LiH3(SeO3)2's band gap is 4.9 eV.

BiCuOS0.5Se0.5 has a band gap of 0.89 eV.

Cs2SnAs2Se9 has a band gap of approximately 1.45 eV.

For HfS1.36Se0.64, Eg = 1.66 eV.

The accepted value for the band gap of GePb4Se5 is 0.35 eV.

Y4O4Se2.83 is known to have a band gap of 1.28 eV.

Scandium monophosphide is a semiconductor. Its band gap is approximately 1.1 eV.

ScRh2 is a metal, with no band gap.

The band gap of Rh4Sc5Si10 is 0 eV, as it is metallic.

ScTc2 is a metal (Eg = 0 eV).